Laboratory data

Q: What bulk modulus has been measured for FePt (P4/mmm, 293 K)?
A: 208.1 GPa.

Task: give the experimental result for NaBr (Fm-3m, 295 K).
Answer: bulk modulus 20.4 GPa

Task: give the experimental result for Ni2MnGa (Fm-3m).
Answer: bulk modulus 133 GPa

Task: give the experimental result for Gd2O3 (Ia-3, powder).
Answer: bulk modulus 134 GPa

Q: What bulk modulus has been measured for PtAs2 (Pa-3)?
A: 220 GPa.

Q: What bulk modulus has been measured for AlH3 (R-3c, powder)?
A: 40 GPa.

Task: give the experimental result for Hf3TaFe8 (P63/mmc).
Answer: bulk modulus 247 GPa

Task: give the experimental result for GeV4S8 (F-43m, give or take 4, at room temperature, by x-ray diffraction under pressure, on a powder).
Answer: bulk modulus 105 GPa

Q: What bulk modulus has been measured for AsS (P21/c)?
A: 10.5 GPa.

Task: give the experimental result for CsCaCl3 (Pm-3m, powder, cubic perovskite, 290 K).
Answer: bulk modulus 25.3 GPa

Q: What bulk modulus has been measured for LiOH (P4/nmm, powder)?
A: 11.4 GPa.

Task: give the experimental result for Zn(CrSe2)2 (Fd-3m, powder, 300 K).
Answer: bulk modulus 74.2 GPa

Task: give the experimental result for MnB2 (P6/mmm, powder).
Answer: bulk modulus 169.9 GPa

Task: give the experimental result for ThAs (Fm-3m).
Answer: bulk modulus 118 GPa

Task: give the experimental result for LiF (Fm-3m).
Answer: bulk modulus 69.6 GPa

Task: give the experimental result for GdVO4 (I41/amd, powder).
Answer: bulk modulus 114.6 GPa